Measured properties

composition	unit cell (experimental)
Ti3Al (P63/mmc)	a = 5.765 Å, c = 4.625 Å